formula, source, unit cell
CuSi2P3 (I-4m2), lab-measured, "a = 3.711 Å, c = 5.199 Å"
RbTaO3 (C2/m), lab-measured, "a = 9.589 Å, b = 8.505 Å, c = 8.135 Å"
"LiIrF6 (R-3, powder, 299 K)", lab-measured, "a = 5.061 Å, c = 13.626 Å"
"CoTeMoO6 (P21212, 293 K)", lab-measured, a = 5.057 Å
TbMg2Cu9 (P63/mmc), lab-measured, "a = 4.989 Å, c = 16.165 Å"
La2Sb (I4/mmm), lab-measured, "a = 4.629 Å, c = 18.098 Å, 32.32 Å³ per atom"
Pd3Pb2Se2 (R-3m), lab-measured, "a = 5.893 Å, c = 14.621 Å"
"SrGaGe (P6/mmm, 160 K)", lab-measured, "a = 4.255 Å, c = 4.729 Å"
MnS2 (Pa-3), lab-measured, "a = 6.083 Å, 18.76 Å³ per atom"
EuBO3 (P-1), lab-measured, 11.64 Å³ per atom
Co3SnC12ClO12 (P21/c), lab-measured, 18.09 Å³ per atom
"Yb3Al5O12 (Ia-3d, 293 K)", lab-measured, "a = 11.939 Å, 10.64 Å³ per atom"
SiPd (Pnma), lab-measured, "a = 5.617 Å, b = 3.391 Å, c = 6.153 Å, 14.65 Å³ per atom"
"B2O3 (Cmc21, powder)", lab-measured, c = 4.132 Å
"Zr0.9802Sc0.0198O1.9901 (P42/nmc, nanostructure)", lab-measured, c = 5.176 Å
"C5H6ON2Se (P21/c, 120 K)", lab-measured, 10.35 Å³ per atom
"Tl9GdTe6 (I4/m, powder, 295 K)", lab-measured, "a = 8.87 Å, c = 13.066 Å"
RbPH2O4 (Fdd2), lab-measured, "a = 10.672 Å, b = 10.8 Å, c = 7.242 Å, 13.04 Å³ per atom"
CdPH8C6ClO3 (C2/c), lab-measured, 11.03 Å³ per atom
Er4Si9Ir13 (Pmmn), lab-measured, "a = 3.915 Å, b = 10.918 Å, c = 18.848 Å, 15.49 Å³ per atom"
Co2P (P-62m), lab-measured, "a = 5.742 Å, c = 3.457 Å"
YB2Ru3 (P6/mmm), lab-measured, "a = 5.481 Å, c = 3.028 Å, 13.13 Å³ per atom"
BaB6 (Pm-3m), lab-measured, a = 4.262 Å
"C5H5N3O (P-1, powder, 100 K)", lab-measured, "a = 5.126 Å, b = 5.71 Å, c = 9.856 Å"
Y2Cu2O5 (Pnma), lab-measured, "a = 6.187 Å, b = 11.207 Å, c = 7.148 Å, 13.77 Å³ per atom"
"C4H9O2NS (P-1, 100 K)", lab-measured, 8.75 Å³ per atom
"AgSn3Te4 (Fm-3m, 295 K)", lab-measured, a = 6.14 Å
"Rb2IrF6 (P-3m1, powder, trigonal, 295 K)", lab-measured, "a = 5.978 Å, c = 4.799 Å"
ZnGeAs2 (I-42d), lab-measured, "a = 5.67 Å, c = 11.15 Å"
"Gd2MoSe3O12 (P-1, 293 K)", lab-measured, 13.41 Å³ per atom
HoHTe (P-6m2), lab-measured, c = 4.149 Å
TbTe (Fm-3m), lab-measured, "a = 6.137 Å, 28.89 Å³ per atom"